Table 4. Bandgap of some solids
Material	$E_g$ (eV)
HfS0.51Se1.49	1.35
C22H22N2O2S2	2.73
KEuGeS4	1.71
Ba3GeTeS4	2.5